AuTeI's band gap is 0.9 eV. Cs5Cu3Cl6I2's band gap is 3.74 eV. It takes 5.58 eV to lift an electron across the band gap of BaBrI. The valence and conduction bands of Bi4Cl3IO4 are separated by about 2.24 eV. Consider Pb2.8SBr1.8I1.9, which has a band gap of about 2.29 eV. Consider rhodium(III) iodide, which has a band gap of around 1.2 eV. What is the band gap of Cs3Bi2I6Br3? It is around 2.05 eV. The valence and conduction bands of Cu2I2Se6 are separated by approximately 1.95 eV. E_g(Cs2Sn2IBr5) = 1.71 eV. CuH3C4IN's band gap is 2.28 eV.